$E_g$(zinc tin arsenide) = 0.7 eV.

Cs2SnCl4.25Br1.75 is characterized by a bandgap of 3.77 eV.

Another example is Li2ZnSnSe4, with a bandgap of about 2.0 eV.

The bandgap of RhSn2 is 0 eV, as it is metallic.